Bandgap
- Li3Ge3Se6: 2.08 eV
- Li0.1Zn0.9Ge1.1Ga0.9N3: 3.1 eV
- Li3SrMnN3: 1.11 eV
- Li2IrO3: 0.34 eV